Gap
- SnSe0.67S0.3I0.03: 0.97 eV
- Ag₂In₂GeSe₆: 1.55 eV